When ThZn4 (I4/mmm) is measured, the unit cell is a = 4.26 Å, c = 10.4 Å, 18.9 Å³ per atom. When C5H12GaI3P (P-1, 120 K) is measured, the unit cell is 14.8 Å³ per atom.